{"formula": "SrTiO3 (Pm-3m, roughly, for a Ti vacancy, by the paper's assignment, by positron annihilation lifetime spectroscopy, on a single crystal, for Ti)", "source": "experimental", "positron lifetime in a vacancy [ps]": 181}